Take the band gap of EuC4O4 to be approximately 2.64 eV. E_g(LiInO2) = 4.0 eV. Ba2NiWO6 exhibits a band gap of 3.2 eV. LaFe0.5Mo0.5O3 is a semiconductor. Its band gap is approximately 2.03 eV. NH4H2PO4 exhibits a band gap of approximately 6.8 eV. E_g(Pb2VO2(SeO3)2Cl) = 2.41 eV. For Sr2ZnO2Cl2, the band gap is about 3.66 eV. CaGdAlO4 (E_g = 4.5 eV) is a wide-gap material. With a band gap of 1.75 eV, NiOOH is a semiconductor. Ca2MgSi2O7's band gap is approximately 7.0 eV.